In the laboratory, Tl5SbO5 (Cmc21) shows a unit cell of a = 10.74 Å, b = 11.78 Å, c = 13.58 Å, 19.52 Å³ per atom.

According to lab measurements, BaZr0.98Ti0.02Si3O9 (P-6c2) has a unit cell of a = 6.737 Å, c = 9.997 Å.

According to lab measurements, NaIO2F2 (Cmcm, 293 K) has a unit cell of a = 6.929 Å, b = 7.274 Å, c = 7.35 Å, 15.43 Å³ per atom.

According to lab measurements, VS2 (P-3m1, monolayer, 1T (octahedral), phase I, 300 K) has a unit cell of a = 3.17 Å.

In the laboratory, AgSbF6 (Ia-3) shows a unit cell of a = 9.799 Å, 14.70 Å³ per atom.

According to lab measurements, YSnPd2 (Fm-3m) has a unit cell of a = 6.702 Å, 18.81 Å³ per atom.

According to lab measurements, NaYbCO3F2 (Pnma, 298 K) has a unit cell of a = 6.243 Å, b = 6.892 Å, c = 9.127 Å, 12.27 Å³ per atom.

In the laboratory, YbNiSn (Pnma) shows a unit cell of a = 6.973 Å, b = 4.414 Å, c = 7.627 Å, 19.56 Å³ per atom.